Experimental results

By experiment, one obtains for KI (Fm-3m) a melting point of 954.1 K.

Measurements on Ca (Im-3m) yield a melting point of 1112 K.

By experiment, one obtains for C7H8N2O2 (Cc, powder) a melting point of 406 K.

By experiment, one obtains for Mg3(PO4)2 (P21/c) a melting point of 1626 K.

Measurements on ZrNi (Cmcm) yield a melting point of 1513 K.

By experiment, one obtains for Cs3Sb2I9 (P-3m1) a melting point of 890 K.

Measurements on C2H8CdI2N4S2 (P21/c) yield a melting point of 428 K.

Measurements on CuReO4 (I41cd) yield a melting point of 703 K.

By experiment, one obtains for C2H3N (P21/c) a melting point of 229 K.

By experiment, one obtains for Ag2Te (Im-3m) a melting point of 1233 K.

Measurements on NaBi(WO4)2 (I41/a) yield a melting point of 1208 K.

Measurements on C13H12N2O2 (P-1) yield a melting point of 454 K.